## C12H11N2O8V (P21/m, 150 K)
Measured results
unit cell: a = 7.848 Å, b = 6.421 Å, c = 13.889 Å

## ZnP2 (P43212)
Measured results
unit cell: a = 5.059 Å, c = 18.506 Å

## NaYS2 (R-3m, powder)
Measured results
unit cell: a = 3.968 Å, c = 19.89 Å

## CuH12Au2C4N8 (Pnma, 100 K)
Measured results
unit cell: a = 11.267 Å, b = 7.248 Å, c = 15.249 Å, 11.53 Å³ per atom

## DyPo (Fm-3m)
Measured results
unit cell: a = 6.214 Å

## H6C5N2O2 (Pbca, 173 K)
Measured results
unit cell: a = 6.395 Å, b = 12.247 Å, c = 13.661 Å, 8.92 Å³ per atom

## In2.815Pd1.965Cu0.22 (P-3m1)
Measured results
unit cell: a = 4.529 Å, c = 5.503 Å

## VAu2 (Cmcm)
Measured results
unit cell: a = 8.482 Å, b = 4.81 Å, c = 4.684 Å, 15.93 Å³ per atom